Some typical values of the bandgap are 2.4 eV for copper(II) tantalate (CuTa₂O₆), 1.29 eV for Ca₃Mn₂O₇, 4.0 eV for copper metaborate (CuB₂O₄), 0.33 eV for Ca₂NiOsO₆, 3.29 eV for holmium chromite (HoCrO₃) and 1.44 eV for Ba₃In₂Ag₂Se₂O₅.